Lu0.5Nd0.5VO4 is a wide-gap material whose band gap is about 3.65 eV.

AgLu is a metal, with no band gap.

The band gap of Lu2O2Bi is 0 eV, as it is metallic.

Lu2C3 has no band gap: it is a metal.

LuN has a band gap of 1.6 eV.

LuMo6Se8 is a metal, with no band gap.

Lu2O3 is an insulator whose band gap is approximately 5.5 eV.

Lu3Ga5O12 ($E_g$ = 5.53 eV) is an insulator.

LuMnO3 is a semiconductor. Its band gap is around 1.1 eV.

The band gap of LuCo2 is 0 eV, as it is metallic.